InSb is characterized by a forbidden gap of about 0.17 eV.

Ga0.75In0.25Sb is characterized by a forbidden gap of around 0.5 eV.

Ga0.51In0.49P's forbidden gap is approximately 1.9 eV.

CoIn₈Y₂ is a metallic conductor, and has no forbidden gap.